Researchers measured C14H18CuN4O10 (P21/c, 100 K) and found that its unit cell is 9.1 Å³ per atom.

When La2Zn17 (R-3m) is measured, the unit cell is a = 9.13 Å, c = 13.33 Å, 16.9 Å³ per atom.

When GdMnAsO (P4/nmm) is measured, the unit cell is a = 3.99 Å, c = 8.8 Å.

Researchers measured C6H4Cl5NSTe2 (P-1, 296 K) and found that its unit cell is 18.2 Å³ per atom.

When Mn0.2Fe1.8AlB2 (Cmmm) is measured, the unit cell is a = 2.93 Å, b = 11.03 Å, c = 2.88 Å.

Researchers measured YAgTe2 (P-421m) and found that its unit cell is c = 4.58 Å.

When TiGa0.3Si1.7 (Cmcm) is measured, the unit cell is a = 3.58 Å, b = 13.61 Å, c = 3.58 Å.

When NbN (P63/mmc, powder, hexagonal epsilon, 300 K) is measured, the unit cell is a = 2.96 Å, c = 11.25 Å.

Researchers measured SnPH5C6O3 (Cc, 293 K) and found that its unit cell is 12.3 Å³ per atom.

When FeMn0.7Co1.0O4 (Fd-3m) is measured, the unit cell is a = 8.41 Å.

Researchers measured CsGdSiS4 (P212121, powder) and found that its unit cell is a = 6.37 Å, b = 6.69 Å, c = 17.67 Å.

Researchers measured Sn0.5Pb0.5S (Pnma, film) and found that its unit cell is a = 11.4 Å, b = 4.14 Å.

When MnGa2S4 (C2/c) is measured, the unit cell is 20.8 Å³ per atom.

Researchers measured C8H21NO4S (P-1, 295 K) and found that its unit cell is a = 8.13 Å, b = 8.4 Å, c = 9.86 Å.

Researchers measured CaPH5O6 (Cc, 100 K) and found that its unit cell is 9.4 Å³ per atom.

When H5C3NO2 (Ibam, 293 K) is measured, the unit cell is a = 8.25 Å, b = 12.41 Å, c = 7.03 Å, 8.2 Å³ per atom.